When Ca2V2O7 (P-1, powder) is measured, the unit cell is a = 6.668 Å, b = 6.923 Å, c = 7.018 Å.

When AgHgSBr (Pmma) is measured, the unit cell is a = 9.648 Å, b = 4.661 Å, c = 9.426 Å, 26.49 Å³ per atom.

When Fe2VO4 (Fd-3m, ceramic, cubic spinel (inverse)) is measured, the unit cell is a = 8.429 Å.

When SmRu4Sn6 (I-42m) is measured, the unit cell is c = 9.777 Å.